Laboratory data

| composition | unit cell, measured |
|---|---|
| Y2Si2O7 (P21/m) | a = 5.036 Å, b = 8.065 Å, c = 7.327 Å |
| MoS2 (P63/mmc, 2H) | c = 12.32 Å |
| Sn3.07Se4.93S1.00 (P-3m1) | a = 3.8 Å |
| H9C4NO (P21/c, 150 K) | 8.71 Å³ per atom |
| MoN0.86 (Fm-3m, film, 49 nm) | a = 4.184 Å |
| PuIO (P4/nmm) | a = 4.042 Å, c = 9.169 Å, 24.97 Å³ per atom |
| Sn5BF13 (P21/c) | 16.84 Å³ per atom |
| NbCu3Te4 (P-43m, powder) | a = 5.923 Å |